Measured properties

Q: What unit cell has been measured for NdYbSe3 (Cmcm)?
A: a = 4.002 Å, b = 13.047 Å, c = 9.859 Å.

Task: give the experimental result for SbPO4 (P21/m, powder, monoclinic layered, 300 K).
Answer: unit cell a = 5.103 Å, b = 6.772 Å, c = 4.744 Å

Q: What unit cell has been measured for Ba4PtO6 (R-3c)?
A: a = 10.21 Å, c = 12.617 Å, 17.26 Å³ per atom.

Q: What unit cell has been measured for Eu2Zn2As3 (C2/m)?
A: a = 16.032 Å, b = 4.255 Å, c = 11.871 Å.

Task: give the experimental result for VPt (Pmma).
Answer: unit cell a = 4.42 Å

Q: What unit cell has been measured for C4S6 (P21/c, 293 K)?
A: b = 6.638 Å.

Q: What unit cell has been measured for AgCrP2S6 (P2/c, powder)?
A: a = 6.745 Å, b = 10.632 Å.

Q: What unit cell has been measured for Pr2Fe17 (R-3m, polycrystal)?
A: a = 8.565 Å, c = 12.439 Å.